How wide is the band gap in AgBiSeO? It's approximately 0.95 eV. Tl3Bi3(PS4)4 exhibits a band gap of 1.88 eV. The accepted value for the band gap of Cs3Bi1.2Sb0.8Br9 is 2.47 eV. Bi0.6Sb1.4Te3 is a narrow-gap material whose band gap is about 0.18 eV. BiS2 exhibits a band gap of 1.1 eV. With a band gap of 2.47 eV, Cs3Bi0.96Sb1.04Br9 is a semiconductor.